Laboratory data

compound, source, value [Ti atoms per 16-atom cell]
"AlFe3 (Fm-3m, powder): Number of Ti atoms on the four Al sites of the cubic cell in Fe3Al with about 24 at.% Ti (nominal Fe2TiAl, annealed at 900 degC), against 3.59 Ti on the four sites that Fe with eight Fe neighbours holds in Fe3Al: Ti mostly replaces Fe, not Al", measured, 0.3